How wide is the bandgap in Li0.016Ni0.984O? It's 3.85 eV.

LiCu3TiSe4 has a bandgap of about 1.86 eV.

LiGe2N3 (Eg = 4.16 eV) is a wide-gap material.

Li2ZnSnS4's bandgap is about 2.87 eV.

The bandgap of Li2In2GeSe6 (2.3 eV) is narrower than that of Cs2LiVO4 (3.7 eV).